[experimental] ZnO (P63mc, ceramic, wurtzite): unit cell = a = 3.25 Å, c = 5.19 Å
[experimental] CeSbPt5 (R-3, 293 K): unit cell = a = 5.35 Å, c = 31.08 Å, 18.4 Å³ per atom